| Crystal | Band gap (eV) |
|---|---|
| NbAgSe2O7 | 3.12 |
| K2Ag2SnSe4 | 1.8 |
| Cs2AgTlCl6 | 1.96 |
| silver indium ditelluride | 0.96 |
| silver indium selenide | 1.23 |
| AgCNO | 4.0 |
| AgRhO2 | 1.7 |
| K2Ag2SnS4 | 2.66 |
| AgHgAsS3 | 1.9 |
| Ag2GeS3 | 1.98 |